Measured properties

- Mn3Ga (I4/mmm, 5 K): Net moment, averaged per atom, of Mn2.8Ga (0.2 Mn missing per formula unit, read by the authors as vacancies mainly on the 2b site) at 5 K in 5 T, not fully saturated; up from 0.26 in Mn3Ga: value (experimental) 0.29 muB per atom
- Co (Fm-3m): Localised 3d spin part of the magnetic moment per average atom (Co and Fe together) in fcc Co with 9 at.% Fe, at room temperature, from polarised-neutron diffraction. It is not the total moment: the same analysis adds +0.13 muB of 3d orbital moment and -0.30 muB of diffuse, oppositely directed moment per atom: value (experimental) 1.99 muB per atom